Consider Cs₄Cd(BiCl₆)₂, which has an energy gap of about 3.2 eV. $E_g$(Cs₃Bi₂Br₉) = 2.54 eV. Consider Cs3Bi2Br4.48Cl4.52, which has an energy gap of 2.78 eV. The accepted value for the energy gap of BiO₂ is 2.0 eV. BiMnO₃ is a semiconductor whose energy gap is around 0.9 eV. For Bi1.5Sb0.5Te1.7Se1.3, the energy gap is about 0.24 eV. Y₂O₂Bi is a metallic conductor, and has no energy gap. Ba₂BiInSe₅ exhibits an energy gap of 1.4 eV. RhBi₂ has an energy gap of 0 eV. It is a metal. Li₃Bi is known to have an energy gap of about 0.7 eV.